What is the band gap of Ag6PS5Cl? It is approximately 2.01 eV.

The conduction band of RhAsS lies approximately 1.2 eV above its valence band.

$E_g$(CaGa2S4) = 4.2 eV.

For TlS, the band gap is 0.9 eV.

How wide is the band gap in Cs2HgSn3S8? It's approximately 2.72 eV.

The band gap of C24H26N2O2S2 (2.74 eV) is narrower than that of Li2ZnSnS4 (2.87 eV).

How wide is the band gap in As2S3? It's 2.5 eV.

Take the band gap of ZnDy2S4 to be 3.1 eV.

Zn5In2S8 ($E_g$ = 2.84 eV) is a semiconductor.